Values from experiment

formula, source, highest zone-centre phonon [cm⁻¹]
"Ba2NiWO6 (Fm-3m, powder)", experimental, 816
"CaZn(GeO3)2 (C2/c, polycrystal, 298 K)", experimental, 850.6
TmAsO4 (I41/amd), experimental, 900
"(Bi0.4Sb0.6)2Te3 (R-3m, rhombohedral tetradymite, 300 K)", experimental, 163.5
"Cs3Sb2Cl9 (Pnma, orthorhombic beta phase, 300 K)", experimental, 315
C10H10Ru (Pnma), experimental, 3111
"Li3VO4 (Pmn21, powder)", experimental, 884
Zn(GaO2)2 (Fd-3m), experimental, 714
"Li2Co(WO4)2 (P-1, powder)", experimental, 910
WSe2 (P63/mmc), experimental, 310
"VCu3Se4 (P-43m, nanostructure)", experimental, 343.3
"Rb2NaSc0.99Ti0.01F6 (Fm-3m, 295 K)", experimental, 512
InAs (F-43m), experimental, 214.8
"Ta2NiSe5 (C2/c, 295 K)", experimental, 288
"ZrSiO4 (I41/amd, zircon, tetragonal)", experimental, 1008
"LiTi2O4 (Fd-3m, at 294 K, by Raman scattering, on a single-crystalline film)", experimental, 625